Values from experiment

| formula | unit cell, experimental |
|---|---|
| TeVO4 (P21/c, powder, monoclinic beta, 300 K) | a = 4.381 Å, b = 13.509 Å, c = 5.442 Å |
| LaRh3B (Pm-3m, powder, cubic perovskite, 300 K) | a = 4.252 Å |
| Cu5Si4H2O14 (Pbca) | a = 5.383 Å, b = 19.832 Å, c = 9.885 Å, 10.55 Å³ per atom |
| K2NiAs2 (Cmcm) | a = 6.606 Å, b = 13.867 Å, c = 5.745 Å, 26.32 Å³ per atom |
| C16H9F2IN (P21/c, 180 K) | 11.62 Å³ per atom |
| YTaO4 (C2/c, powder) | b = 10.931 Å |
| NaMnO2 (Pmmn) | a = 2.859 Å, b = 4.785 Å, c = 6.338 Å, 10.84 Å³ per atom |
| ScSiAu (P-6m2) | c = 6.803 Å |
| RbCSO3F3 (P21, 344 K) | 16.87 Å³ per atom |
| Ba2SmSbO6 (Fm-3m) | a = 8.503 Å, 15.37 Å³ per atom |
| Rb2SiO3 (P21/c) | 19.01 Å³ per atom |
| Cu2C3N4H5SI2 (P-1, 100 K) | 14.90 Å³ per atom |
| Yb(OH)2Cl (P21/m, 141 K) | a = 6.173 Å, b = 3.526 Å, c = 6.541 Å |
| ZrFeSi (Pnma) | a = 6.402 Å, b = 3.934 Å, c = 7.184 Å |
| TaN (P6/mmm) | a = 5.191 Å, c = 2.908 Å, 11.31 Å³ per atom |
| Ca3Fe2Si3O12 (Ia-3d) | a = 12.058 Å, 10.96 Å³ per atom |
| BaLiF3 (Pm-3m, powder, 298 K) | a = 3.993 Å |
| DySi2Au2 (I4/mmm) | a = 4.218 Å, c = 10.15 Å, 18.06 Å³ per atom |
| NaTiSi2O6 (C2/c, 210 K) | 10.93 Å³ per atom |
| Dy5Rh2In4 (Pbam, polycrystal, 295 K) | a = 7.953 Å, b = 18.06 Å |
| Sr2FeWO6 (P21/c, powder, 295 K) | a = 5.643 Å, b = 5.61 Å |
| KIn9Co2 (P6/mmm, 293 K) | a = 8.791 Å, c = 4.236 Å, 23.63 Å³ per atom |
| In8.025Pb2.975 (I4/mmm, 78 K) | c = 4.488 Å |
| Pr3Ni2B2N3 (I4/mmm, powder, 295 K) | a = 3.622 Å, c = 20.516 Å |
| KLaSe2 (R-3m, powder) | a = 4.405 Å, c = 22.784 Å |
| Cs2V3O8 (P4bm, 294 K) | a = 8.945 Å, c = 6.003 Å, 18.47 Å³ per atom |
| PrPt (Cmcm, polycrystal) | c = 4.569 Å |
| Cu2HgGeS4 (I-42m) | a = 5.487 Å, c = 10.542 Å, 19.84 Å³ per atom |
| NaDyP2H2CO7 (P21/c, 296 K) | 11.83 Å³ per atom |
| Mn0.6Fe0.4NiGe (P63/mmc, 300 K) | a = 4.074 Å, c = 5.257 Å |
| CrSbO4 (P42/mnm) | c = 3.042 Å |
| Pr3MnBi5 (P63/mcm, 193 K) | a = 9.585 Å, c = 6.431 Å, 28.43 Å³ per atom |